IrSe2 is known to have a gap of about 1.0 eV.

Ga0.995B0.005Se (E_g = 1.96 eV) is a semiconductor.

Going from Na4SnSe4 to Zn0.51Mn0.49Ga2Se4, the gap rises from 2.17 eV to 2.38 eV.

It takes 0.88 eV to lift an electron across the gap of Cu3AsSe4 (I-42m).

How wide is the gap in TlGaSnSe4? It's 1.95 eV.

It takes 3.7 eV to lift an electron across the gap of BaSe.

Y4O4Se2.83 (E_g = 1.28 eV) is a semiconductor.

LiEuPSe4's gap is approximately 2.0 eV.

TlGaSe2's gap is around 1.93 eV.